It takes about 1.9 eV to lift an electron across the bandgap of PrZnAsO.

AgAsS2 is a semiconductor whose bandgap is 2.08 eV.

Take the bandgap of LaZnAsO to be 1.5 eV.

E_g(Pb14As6S23) = 1.38 eV.

The conduction band of Ar lies 14.2 eV above its valence band.

Am is metallic, so its bandgap is 0 eV.